{"formula": "GaAs (F-43m, 298 K): Hydrostatic pressure derivative dc12/dP of the adiabatic elastic constant c12 at 25 °C (positive: stiffens under compression)", "source": "experimental", "value [1]": 4.42}
{"formula": "SiO2 (P3121, 873 K): Isotropic Poisson ratio (Hill average) of quartz after heating changes it from trigonal alpha (P3121/P3221) to hexagonal beta (P6222/P6422), at 600 °C. An absolute value, not a difference; up from 0.078 in the same crystal as alpha-quartz at 19 °C", "source": "experimental", "value [1]": 0.212}
{"formula": "NbSe2 (P63/mmc): Basal-plane residual resistance ratio (room temperature over just above the superconducting transition) of 2H-NbSe2 with 10% of the Nb replaced by Ta (down from 41 in the undoped crystal)", "source": "experimental", "value [1]": 7.6}
{"formula": "BaLiF3 (Pm-3m): Pressure derivative of the bulk modulus, B0' = dB/dP at zero pressure (positive: stiffens under compression), from the measured pressure-volume curve up to about 50 GPa, with B0 = 75.9 GPa; uncertainty 0.15", "source": "experimental", "value [1]": 5.35}
{"formula": "PrO2 (Fm-3m, powder, 295 K): Pressure derivative B0' = dB/dP of the bulk modulus of fluorite PrO2 at zero pressure (positive: it stiffens on compression), from a third-order Birch-Murnaghan fit (with B0 = 187 GPa) to the room-temperature lattice parameter up to 35 GPa; uncertainty 0.5", "source": "experimental", "value [1]": 4.8}
{"formula": "Cr (Im-3m, powder, bcc, 300 K): K0', third-order Birch-Murnaghan fit", "source": "experimental", "value [1]": 4.74}
{"formula": "Cd2Os2O7 (Fd-3m, pyrochlore, 4 K): B' from two-parameter Birch equation of state", "source": "experimental", "value [1]": 4.2}
{"formula": "Si3Mo5 (I4/mcm): Ratio of the thermal expansion coefficient along c to that along a in Mo2V3Si3 (60% of the Mo in Mo5Si3 replaced by V), lowered from 2.0 in pure Mo5Si3", "source": "experimental", "value [1]": 1.2}
{"formula": "GaSb (F-43m, polycrystal, 423 K): Bridgman parameter g = -(d ln kappa / d ln V) of the lattice thermal conductivity of annealed polycrystalline GaSb at 423 K, under hydrostatic pressure of 0.15-0.35 GPa; positive means the conductivity rises on compression", "source": "experimental", "value [1]": 9}
{"formula": "CuSe (P63/mmc, powder): Pressure derivative of the bulk modulus, K0' = dK/dP (+/- 0.5; positive means stiffening under compression), of klockmannite CuSe, from a third-order Birch-Murnaghan fit (K0 = 96.9 GPa) to room-temperature volume compression up to 52 GPa", "source": "experimental", "value [1]": 4.1}
{"formula": "Si (Fd-3m): Relative volume change dV/V0 per P atom in phosphorus-diffused Si (V0 is the volume of one Si atom; negative means the lattice contracts), as reported by McQuhae and Brown in 1972", "source": "experimental", "value [1]": -0.15}
{"formula": "Sn (I41/amd, 295 K): Electrical resistance of white tin at room temperature under a nominal pressure of 30,000 kg/cm2 (2.94 GPa), divided by its resistance at 1 atm; below 1 means that pressure lowers it (resistance ratio, not corrected for the change of dimensions)", "source": "experimental", "value [1]": 0.775}